## SmS (Fm-3m, rock salt (black phase), 300 K)
Measured results
unit cell: a = 5.955 Å

## LaMnSi2 (Cmcm, powder)
Measured results
unit cell: a = 4.191 Å, b = 17.68 Å, c = 4.073 Å

## AsS (P21/c, 293 K)
Measured results
unit cell: 24.96 Å³ per atom

## Na2Ce2TiSiC2O12 (P-1)
Measured results
unit cell: 12.24 Å³ per atom